Sm2Te3 is characterized by a band gap of 0.7 eV. Tl2Te3 possesses a band gap of approximately 0.7 eV.